Band-gap energy
- Cu2PHO5: 3.2 eV
- Fe2P: 0 eV
- FePSe3: 1.3 eV
- Sr4Sc2O6Ni2P2: 0 eV
- LiMgP: 2.43 eV
- ScV0.5P0.5O4: 3.46 eV